CaC₆ has an energy gap of 0 eV. It is a metal. Na₂Ca₂(CO₃)₃ is characterized by an energy gap of approximately 6.05 eV.